Bandgap
- LuB₂C₂: 0 eV
- Al₂Lu: 0 eV
- ZnLu₂S₄: 3.7 eV
- Li₂MgSnSe₄: 2.62 eV
- Mg₂NiH₄: 1.68 eV
- Sr₃MgSi₂O₈: 5.96 eV
- Zn0.5Mg0.5Ga2O4: 4.75 eV
- BaMgF₄: 9.5 eV
- LiMgP: 2.43 eV
- Mg₂PN₃: 5.0 eV